Cs3Sb1.48Bi0.52Cl9
Band-gap energy: 2.83 eV

Cs2ZnGe3Te8
Band-gap energy: 1.07 eV